The bandgap is 4.7 eV for SrLiAl₃N₄, 4.32 eV for zinc carbodiimide (ZnCN₂), 0 eV for hafnium mononitride (HfN), 1.9 eV for LaTaO₂N, 0 eV for VN0.80 and 4.68 eV for Sr₂Si₅N₈.